CuBS2's band gap is around 3.61 eV.

BC2N has a 2.0 eV band gap.

CuB2O4 is known to have a band gap of 4.0 eV.

Consider Bi(BO2)3, which has a band gap of 4.55 eV.

BS's band gap is 3.1 eV.

BaB2O4 possesses a band gap of 6.2 eV.

BP is a semiconductor. Its band gap is approximately 2.0 eV.

The accepted value for the band gap of B6Si is around 0.5 eV.

BPS4 possesses a band gap of 3.3 eV.

B2OsSc is a metallic conductor, and has no band gap.